Values from experiment

Q: What unit cell has been measured for Ba0.205Eu0.793Ti1.03O2.97 (Pm-3m)?
A: a = 3.92 Å.

Task: give the experimental result for InTeO3F (P21/c).
Answer: unit cell a = 8.053 Å